| Crystal | $E_g$ (eV) |
|---|---|
| LaIn3 | 0 |
| InMg3 | 0 |
| Li3InP2 | 1.99 |
| In3GaAs4 | 0.57 |
| IrZn2 | 0 |
| TaIrGe | 1.64 |